What is the bandgap of Sn2S3? It is 1.1 eV.

ZnS0.7O0.3 is a wide-gap material whose bandgap is 3.1 eV.